FeGa2.634Al0.366 is characterized by a band gap of approximately 0.4 eV.

The band gap of Ba2GaSe4 (1.63 eV) is narrower than that of Ga0.25Al0.75As (2.0 eV).

The accepted value for the band gap of Zn0.9Ge0.9Ga0.2N2 is around 3.05 eV.

LiBa2GaS4 ($E_g$ = 3.54 eV) is a wide-gap material.

It takes 2.24 eV to lift an electron across the band gap of GaS0.37Se0.63.

Ir2Ga9 is metallic, so its band gap is 0 eV.

The band gap in AGSe amounts to 1.8 eV.

For Cd2GaAgS4, the band gap is about 2.28 eV.

For NdGa2, the band gap is zero.